With a band gap of 1.4 eV, CuTeCl is a semiconductor. Another example is CuTeI, with a band gap of 1.4 eV. The valence and conduction bands of TlInTe2 are separated by about 0.86 eV. Cu0.2Ag0.8InTe2 ($E_g$ = 0.93 eV) is a semiconductor. The valence and conduction bands of Tl2SnTe5 are separated by around 0.25 eV. For Ag2GeTe3, $E_g$ = 0.25 eV.